Table 8. Energy gap of some solids
Material	Eg (eV)
BaCsFe₄As₄	0
K₇NbAs₄	1.8
In0.7Ga0.3As	0.58
GaP0.5As0.5	2.03